NaNbO₃
Bandgap: 3.4 eV

Cs2NaLa0.995Ce0.005Br6
Bandgap: 5.95 eV